For La2CaB10O19, $E_g$ = 8.3 eV. B12Sc is a metallic conductor, and has no band gap. What is the band gap of LiB3O5? It is approximately 7.78 eV. Sr2Mg(BO3)2 ($E_g$ = 7.21 eV) is an insulator.